Experimental results

compound	value (measured) [Mn fraction x]
CdS (P63mc, film): Approximate Mn fraction x at which the band gap of sputtered wurtzite Cd1-xMnxS films is lowest: the gap first falls as Mn replaces Cd, then rises with x beyond this minimum	0.065
HgSe (F-43m): Largest fraction x of Hg that Mn can replace while Hg1-xMnxSe stays a single-phase zinc-blende solid solution	0.38